| Crystal | Forbidden gap (eV) |
|---|---|
| CePd₅Al₂ | 0 |
| AlSb | 1.6 |
| AlP | 2.45 |
| YbAl₃ | 0 |